Tl2TeI6 is a semiconductor whose band gap is 1.47 eV. Cu7GeSe5I is a semiconductor. Its band gap is 1.37 eV. Ce3I(SiS4)2 possesses a band gap of 2.92 eV. Hg3Te2I2 has a 1.93 eV band gap. For niobium pentaiodide (NbI5), the band gap is around 1.0 eV. Lithium iodide is characterized by a band gap of around 6.1 eV.